LuPd3
Bandgap: 0 eV

Lu2Fe3Si5
Bandgap: 0 eV

LLF
Bandgap: 11.0 eV

Cs2NaLu0.995Ce0.005Br6
Bandgap: 6.46 eV

LiLu(MoO4)2
Bandgap: 3.58 eV

B2LuOs
Bandgap: 0 eV